KPb₂C₂O₆F is known to have an energy gap of 3.9 eV. What is the energy gap of Ba2MnO2Ag1.86Se2? It is approximately 1.18 eV. With an energy gap of 2.34 eV, GdBi₂ClO₄ is a semiconductor. Hg₂Ta₂O₇ is a semiconductor whose energy gap is around 1.8 eV. Ag₂Nb₄O₁₁ is characterized by an energy gap of approximately 3.1 eV. The energy gap of Ca₂InSbO₆ is 4.5 eV. The energy gap in Ba0.6Sr0.4TiO3 amounts to 3.1 eV. SnWO₄ (α) possesses an energy gap of 1.7 eV. V₆O₁₃ is known to have an energy gap of 0.12 eV. $E_g$((Al0.17Ga0.83)2O3) = 4.98 eV.